It takes about 0.95 eV to lift an electron across the forbidden gap of AgBiSeO. The valence and conduction bands of BiI3 are separated by around 1.7 eV.